Some typical values of the energy gap are 0.45 eV for EuZn2Sb2, 2.25 eV for EuCdGeSe4, 0 eV for EuNiGe3 and 2.0 eV for Eu3Ag2Ge2Se8.